The band gap of TbCrO3 is 3.27 eV. What is the band gap of LaFe0.5Mo0.5O3? It is 2.03 eV.